For Cd₄SiS₆, E_g = 2.75 eV. The conduction band of Al₄SiO₈ lies about 7.7 eV above its valence band. With a band gap of 2.5 eV, Eu₂SiO₄ is a semiconductor. Ag₂BaSiSe₄'s band gap is 1.83 eV.